The band gap is 2.23 eV for CuTaO3 and 2.1 eV for SrTaO2N.